formula, source, value [Mo fraction x in Cr1-xMoxB2]
"B2Mo (P6/mmm, polycrystal): Approximate largest Mo fraction x that dissolves in the hexagonal Cr1-xMoxB2 solid solution when hot-pressed at 1900 degC (up from about 0.6 at 1600-1800 degC), so that about 20% or more of the Mo in MoB2 must be replaced by Cr to give the single solid solution", lab-measured, 0.8